The bandgap is 2.24 eV for Cs3AuP2Se8, 2.2 eV for CdSiP2, 0.2 eV for As0.19P0.81 and 0 eV for Mo3P.